The band gap of Ca2InN is 0 eV, as it is metallic.

Zn0.76Ga0.24N0.24O0.76 has a 2.83 eV band gap.

The valence and conduction bands of MgSiN2 are separated by 5.6 eV.

YTaN2O has a 2.1 eV band gap.